YGe is a metal, with no band gap. Y6Ge2.5S14 is a semiconductor whose band gap is 1.71 eV. Ge10Rh4Y5 has a band gap of 0 eV. It is a metal. Cs2NaYI6 is a wide-gap material with a band gap of about 3.65 eV.